With an energy gap of 1.95 eV, Cu2BaSnS4 is a semiconductor.

For Nd4(GeS4)3, E_g = 2.62 eV.

Cu2Ga2.4ZnS5.6's energy gap is around 2.3 eV.

Cu2SiS3 (E_g = 2.56 eV) is a semiconductor.

The energy gap of AgSb0.3Bi2.7S5 is 0.6 eV.

Take the energy gap of SrS to be 4.1 eV.